Bandgap
- B₄Rh₄Tm: 0 eV
- NbB: 0 eV